Some typical values of the energy gap are 4.1 eV for CsPb2Cl3.57Br1.43, 5.41 eV for DyOBr, 0 eV for LaBrC, 1.84 eV for SbSeBr, 2.78 eV for Cs3Bi2Br4.48Cl4.52, 2.68 eV for TlBr, 2.0 eV for CuSe₃Br, 2.83 eV for La₃AsS₅Br₂, 4.1 eV for CsCdBr₃ and 2.6 eV for AgBr.